BaGa₂Sb₂
Bandgap: 0.35 eV

Cu0.635Ga0.62Ge0.375S2
Bandgap: 2.29 eV

ThGa₄Co
Bandgap: 0 eV

CuGa0.3Al0.7O2
Bandgap: 2.1 eV

Sr₂GaNbO₆
Bandgap: 3.8 eV

GaN
Bandgap: 3.4 eV